Ba₄In₈Sb₁₆ is a narrow-gap material. Its band gap is approximately 0.1 eV. For NaInS0.5Se1.5, the band gap is 2.48 eV. EuIr₄In₂Ge₄ is a narrow-gap material with a band gap of 0.26 eV. In₂Au has a band gap of 0 eV. It is a metal. ZnIn₂S₄ (hexagonal)'s band gap is 2.29 eV. The conduction band of Tl0.9In0.9Sn0.1Se2 lies approximately 1.66 eV above its valence band.